Laboratory data

In the laboratory, Rh0.5Pd0.5 (Fm-3m, fcc solid solution, 300 K) shows a bulk modulus of 223 GPa.